Forbidden gap
- Lu0.5Pr0.5VO4: 3.21 eV
- PrNi₂B₂C: 0 eV